Gap
- CuCl: 3.4 eV
- CuTlTe2: 0.9 eV
- Cs3Cu2I5: 3.8 eV
- CuCo2S4: 0 eV
- Cu0.65Ga0.615Ge0.375S2: 2.36 eV
- CuScO2: 3.5 eV
- LaCu5: 0 eV
- BiCuTeO: 0.4 eV
- Cu1.1Al0.9Se1.9: 2.61 eV
- Cu2ZnGeS4 (orthorhombic): 2.1 eV